| Material | Eg (eV) |
|---|---|
| Pb0.1Cd0.9I2 | 2.96 |
| Pb4SeBr6 | 1.6 |
| lead | 0 |
| KPb2Br5 | 4.12 |
| CsPbBr1.8Cl1.2 | 2.53 |
| lead fluorochloride | 5.2 |
| V3Pb | 0 |
| Cs4PbCl6 | 4.37 |
| Pb7Bi4Se13 | 0.29 |
| Pb3P2S8 | 2.4 |